Experimental results

compound	resistivity (experimental) [μΩ cm]
ThGa4Co (Cmcm, along b, 300 K)	40.6
NiSi (Pnma, film, 110 nm, orthorhombic, 295 K)	20
K (Im-3m, polycrystal, 293 K)	7.2
Na1.01Al0.98Si0.99Ga0.014 (P4/nmm, along c, 300 K)	19700
ThAsSe (P4/nmm, in the basal plane, 295 K)	220
CuNi3N (Pm-3m, film, 90 nm, 300 K)	63.1
NbGe2 (P6222, in the basal plane, 300 K)	54
LuFe2Ge2 (I4/mmm, in the basal plane, 295 K)	250
NbTe2 (C2/m, monoclinic distorted 1T, in the basal plane, 295 K)	174
HfC (Fm-3m, 295 K)	37
Pa (I4/mmm, 295 K)	19.1
ErMn6Sn6 (P6/mmm, in the basal plane, 300 K)	243.4
RbNi2Se2 (I4/mmm, in the basal plane, 300 K)	92.1
PtSi (Pnma, film, 295 K)	28
Pd (Fm-3m, polycrystal, 293 K)	10.54
LaCo2AsN (Cmcm, polycrystal, 295 K)	510
Co3S4 (Fd-3m, 295 K)	300
NiSi2 (Fm-3m, film, 295 K)	34
PdCrO2 (R-3m, delafossite, paramagnetic, in the basal plane, 295 K)	8.2
CrO2 (P42/mnm, 300 K)	250
CrB (Cmcm, along c, 295 K)	32